BiOF exhibits a forbidden gap of around 3.6 eV. GdV2BiO8 possesses a forbidden gap of 2.6 eV.